CdCl₂
Band gap: 6.4 eV

CsCdAuS₂
Band gap: 3.06 eV

CdGa₂Se₄
Band gap: 2.43 eV

Ag₂CdSiS₄
Band gap: 2.56 eV

Cd0.9Zn0.1Te
Band gap: 1.57 eV

EuCdGeSe₄
Band gap: 2.25 eV